| compound | highest zone-centre phonon [cm⁻¹], measured |
|---|---|
| GeAs (C2/m) | 308 |